Some typical values of the band gap are 4.4 eV for CsNdTa2O7, 2.88 eV for CsPbBrCl2, 3.5 eV for CsZn0.25W1.75O6 and 3.9 eV for tetracesium lead hexabromide.